| Compound | Bandgap (eV) |
|---|---|
| Sr2GeSe4 | 2.0 |
| Sr3AlSb3 | 0.7 |